NbC0.5 has no band gap: it is a metal. Another example is FeC₂(SN)₂, with a band gap of 3.2 eV.